With a bandgap of 3.17 eV, CuAl0.75Ga0.25O2 is a wide-gap material.

The accepted value for the bandgap of CuNb2O6 is about 1.9 eV.